PrFe₄As₁₂
Energy gap: 0 eV

In0.99Ga0.01As
Energy gap: 0.41 eV

As0.72P0.28
Energy gap: 0.17 eV

In0.91Ga0.09As
Energy gap: 0.47 eV